Copper ditelluride (CuTe₂) is a metal, with no band gap.

Going from copper aluminium ditelluride to Cu₂MgSiS₄, the band gap rises from 2.06 eV to 3.2 eV.

Take the band gap of lanthanum copper oxytelluride (LaCuOTe) to be approximately 2.31 eV.

The conduction band of Cu₃YTe₃ lies around 0.72 eV above its valence band.

K₂Cu₂ThS₄ is a semiconductor with a band gap of 2.17 eV.

YBa₂Cu₃O₆ is known to have a band gap of 1.7 eV.

BaCuTeF is a semiconductor. Its band gap is 2.3 eV.

Al₂Cu is a metal, with no band gap.

BiCuSeO exhibits a band gap of 0.8 eV.